Laboratory data

## ZnO (Fm-3m, powder, 300 K): Zero-pressure bulk modulus of rocksalt (B1) ZnO at 27 °C; higher than the 128.4 GPa measured for wurtzite (B4) ZnO in the same study
Experimental results
value: 197 GPa

## BaClF (P4/nmm): Linear modulus perpendicular to the c axis for hydrostatic pressure (not uniaxial stress), -dP/dln(a) at ambient conditions, from the measured elastic constants; positive means that a shrinks under pressure
Experimental results
value: 133 GPa

## Ti3Al (P63/mmc, powder): Highest pressure reached in compression of hexagonal D019 Ti3Al with no transition to any other crystal structure seen (a lower bound on any transition pressure, not a transition; an earlier reported D019 to D024 transition was not confirmed)
Experimental results
value: 25 GPa

## FePSe3 (R-3, powder): Approximate pressure at which FePSe3 undergoes a first-order volume collapse, accompanied by a high-spin to low-spin crossover of Fe2+ and a semiconductor-to-metal transition
Experimental results
value: 8 GPa

## K2Ca(CO3)2 (R-3m, 298 K): Polyhedral bulk modulus, -V dP/dV, of the KO9 polyhedron under hydrostatic pressure (not biaxial strain) from 0 to about 6 GPa in the R-3m phase at 298 K, by a second-order Birch-Murnaghan fit to the polyhedron's volume. A positive value means that the polyhedron shrinks as pressure rises
Experimental results
value: 37 GPa

## La2O3 (P-3m1, powder): Pressure at which the frequency-versus-pressure curves of the two in-plane Eg Raman modes of A-type La2O3 change slope on compression
Experimental results
value: 3.6 GPa

## CaF2 (Fm-3m, fluorite to cotunnite, 300 K): fluorite to cotunnite-type
Experimental results
value: 9.6 GPa

## CeTe (Fm-3m): Zero-pressure bulk modulus of the starting rocksalt phase of CeTe, fitted below the 8 GPa transition to the CsCl type, with an anomalously large pressure derivative of 13.6
Experimental results
value: 52.8 GPa